What is the band gap of Bi2O2(OH)(NO3)? It is 3.24 eV.

With a band gap of approximately 5.15 eV, indium trihydroxide (In(OH)3) is an insulator.

Consider Ba1.812H2.618Br, which has a band gap of 3.1 eV.

C5H6IN3O2 possesses a band gap of around 2.53 eV.

Take the band gap of Ba1.8H2.6I to be 3.1 eV.

The valence and conduction bands of cysteine (C3H7NO2S) are separated by 4.68 eV.